KPb2C2O6F exhibits a band gap of 3.9 eV. KTaN2's band gap is 2.5 eV. The band gap in K2Ti4O9 amounts to approximately 3.54 eV. KAgPSe3 is a semiconductor. Its band gap is approximately 2.39 eV. Bi2K is a metal ($E_g$ = 0 eV). KV3Sb5 is a metallic conductor, and has no band gap. How wide is the band gap in K2Au2SnS4? It's about 2.78 eV. The conduction band of K0.5Bi0.5TiO3 lies 3.01 eV above its valence band. With a band gap of 1.0 eV, K2CsSb is a semiconductor. How wide is the band gap in KSnAsS5? It's about 2.11 eV.